Values from experiment

Q: What band gap has been measured for MoSe2 (P63/mmc)?
A: 1.11 eV.

Task: give the experimental result for Ba2InBiS5 (Cmc21, UV-vis-NIR optical absorption).
Answer: band gap 1.55 eV